Reported measurements

composition, source, Young's modulus [GPa]
Ti6V4C7N3 (Fm-3m), experimental, 470
Ti0.77Nb0.23C (Fm-3m), experimental, 485
"Ta (P-421m, film)", experimental, 188
Sc2O3 (Ia-3), experimental, 221
Mg2.99Y0.01Sb2 (P-3m1), experimental, 40
"Cr2AlC (P63/mmc, polycrystal)", experimental, 245
"Er2Si2O7 (C2/m, ceramic, beta (type C), 300 K)", experimental, 182